composition	value (measured) [eV]
GaCuS2 (I-42d, film): Photon energy of the Fe-induced sub-gap (intermediate-band) optical absorption in CuGa1-xFexS2 films at x = 0.025; the undoped film's direct gap is 2.43 eV	1.82
ZnTe (F-43m, 77 K): Energy of the lowest of three internal d-d absorption lines 4A2(F) to 4T1(P) of dilute substitutional Co2+ on the Zn site in ZnTe at 77 K (excited level above the Co2+ ground state; the others lie at 1.47 and 1.53 eV)	1.38
Ga2O3 (R-3c, polycrystal, 295 K): Approximate photon energy of the sub-gap d-d absorption band assigned to 6A1(6S) to 4T2g(4D) of octahedral Fe3+ in corundum Ga2O3 with 5 to 20% of the Ga replaced by Fe; an excitation within the ion, which moves to lower energy as Fe is added	2.6
Ga2O3 (C2/m, film, 305 K): Height of the main nitrogen acceptor level above the valence band maximum in beta-Ga2O3 (positive = above the band edge; equilibrium level from optical hole emission), for dilute N of 2e16 cm-3. The authors identify it with the Ec-2.9 eV level assigned to N on oxygen site III	1.9
CsCl (Pm-3m): Photon energy of the lower of two luminescence bands from excitons localized at iodine impurity ions in CsCl (emission after lattice relaxation, not an absorption level or the band gap; iodine content not stated)	3.96
GaP (F-43m): Ionisation energy of the shallow Sn donor in GaP, as its depth below the conduction-band minimum. Dilute Sn, which sits on the Ga site here, not on the P site	0.072
Sn3O4 (P21/c): Optical band gap of Sn3O4 compressed to 37.8 GPa in a diamond anvil cell, down from 2.69 eV at 0.3 GPa, so compression narrows the gap (applied pressure, not biaxial strain; the authors report pressure-induced structural changes within this range)	1.29
NaCl (Fm-3m): Migration enthalpy (hop barrier) of a free Na vacancy in NaCl, from the temperature dependence of its mobility	0.76